Table 3. Band gap of some solids
Material	$E_g$ (eV)
barium yttrium tantalate (Ba2YTaO6)	4.6
Zn3Ta2O8	4.5
K3Ta2S11	2.21
TaPdTe5	0
LiNb0.75Ta0.25O3	4.1
copper tantalum nitride (CuTaN2)	1.5